TiAs
Bandgap: 0 eV

LiCu3TiSe4
Bandgap: 1.86 eV

Y0.667Cu3Ti4O12
Bandgap: 1.8 eV

TiN
Bandgap: 0 eV

Cu3TiO4
Bandgap: 2.15 eV

Pb2Ti4O9F2
Bandgap: 3.0 eV

Ti0.77Ge0.23O2
Bandgap: 3.03 eV

Cs2TiBr2I4
Bandgap: 1.04 eV

K2Ti4O9
Bandgap: 3.54 eV

Ti(SnO2)2
Bandgap: 1.5 eV